Some typical values of the bandgap are 0 eV for CePd2Al3, 0 eV for AlAu4, 0 eV for Cu3Al2, 9.0 eV for BeAl2O4, 0 eV for LaAl3Au and 0 eV for NdAl4Ge2Au.